| Crystal | Eg (eV) |
|---|---|
| BiSnSbO₆ | 2.83 |
| HgSn | 0 |
| Sn2SbS1.5Se0.5I3 | 1.55 |
| SnWO₄ (α) | 1.7 |